MoWS4 and Cu6GeWSe8 have band gaps of 1.4 and 1.59 eV, respectively. The band gap of Li2WO4 is 4.1 eV. CsMg0.25W1.75O6 is characterized by a band gap of around 3.5 eV. CsHf0.5W1.5O6 possesses a band gap of approximately 3.5 eV. Take the band gap of NaLa(WO4)2 to be about 4.07 eV. For Gd3WO6Cl3, the band gap is around 3.65 eV. RbWTaO6 is characterized by a band gap of 3.8 eV. Ag2WO4 has a 3.21 eV band gap. Another example is WO3, with a band gap of about 2.7 eV.